Band gap
- Cu3TbS3: 1.62 eV
- TbO2: 2.0 eV